$E_g$(Ag8SiSe6) = 0.97 eV. The band gap in CuGaS1.5Se0.5 amounts to 2.29 eV. NbCu3Se4 possesses a band gap of 2.14 eV. With a band gap of 1.88 eV, lead selenohypodiphosphate (Pb2P2Se6) is a semiconductor. The band gap in BaBiSe3 amounts to about 0.9 eV. $E_g$(Pb0.6Ge0.4Se) = 0.4 eV.